Laboratory data

[measured] Ga2HgSe4 (I-4): Pressure coefficient dEg/dP of the direct band gap of defect-chalcopyrite HgGa2Se4 under hydrostatic compression (not biaxial strain), linear fit below 3 GPa, uncertainty 4 meV/GPa; positive means the gap widens on compression (data of Gomis et al. 2015): value = 31 meV/GPa
[measured] CdIn2S4 (Fd-3m, cubic spinel, 300 K): dEg/dP of direct gap, linear up to 10 GPa: value = 70 meV/GPa
[measured] Cs2TeCl6 (Fm-3m, powder): Average rate at which the indirect optical (Tauc) gap narrows under compression from 19.6 to 47.4 GPa; positive means the gap decreases with pressure: value = 21.6 meV/GPa
[measured] Cu2O (Pn-3m, 6 K): Pressure coefficient of the exciton Rydberg (binding) energy of Cu2O, not of the band gap itself, under hydrostatic pressure up to 8.5 GPa at 6 K; negative means the exciton binds more weakly on compression: value = -2.4 meV/GPa